Experimental results

| compound | value [GPa], measured |
|---|---|
| LaBi (Fm-3m, powder): Zero-pressure bulk modulus of rock-salt LaBi, the unchanged phase before the 11 GPa transition to the distorted CsCl-type structure (±1 GPa, B' = 5.0) | 52 |
| Te2Pd (P-3m1, powder): Zero-pressure bulk modulus B0 from a Birch-Murnaghan fit to the volume under hydrostatic pressure of 0 to 8 GPa at room temperature (methanol-ethanol medium, fitted with B0' = 6.7) | 62.9 |
| EuFe2As2 (I4/mmm, tetragonal to collapsed tetragonal, 300 K): tetragonal to collapsed tetragonal | 8 |
| P (P6/mmm, simple hexagonal to bcc, 300 K): simple hexagonal to bcc | 262 |
| GeTe (R3m, powder): Zero-pressure bulk modulus, -V dP/dV, of rhombohedral GeTe from its volume under pressure below the 4.2 GPa transition (Birch-Murnaghan fit with B' fixed at 4; uncertainty 3 GPa) | 35 |
| AgBr (Fm-3m): Pressure at which rocksalt AgBr transforms on compression to the monoclinic KOH-type structure (uncertainty 0.4 GPa) | 7.9 |
| ZnO (Fm-3m, nanostructure, 300 K): Onset pressure of the wurtzite to rock-salt transition on compression in 21 nm grains with 3% of Zn replaced by Al; lower than the 12.7 GPa expected from an empirical size trend for undoped grains of that size, but within the 8.8-10.0 GPa range of undoped bulk ZnO | 9 |
| InSe (R3m, powder): Zero-pressure bulk modulus B0 of the monoclinic high-pressure polymorph InSe-II (absolute value, not a difference; B0' = 5.4, V0 = 207 A^3). One equation of state covers the monoclinic phase and its continuous change to tetragonal near 19 GPa. The source gives the monoclinic group as C2h (P2/m) and lists 24(3) to 36(10) GPa for rhombohedral gamma-InSe | 44 |
| Fe3Pt (Pm-3m): Pressure above which the ferromagnetic state of ordered Fe72.8Pt27.2 (Pt-rich Fe3Pt) vanishes, the Curie temperature falling with rising pressure; measured between 4.2 and 430 K | 6.5 |
| ZnTe (F-43m, zincblende): upper pressure limit of zincblende phase, transition to cinnabar | 8.1 |
| BeTe (F-43m): Zero-pressure bulk modulus B0 = -V dP/dV of zinc-blende BeTe, from the measured fall in volume under pressure near 300 K | 66.8 |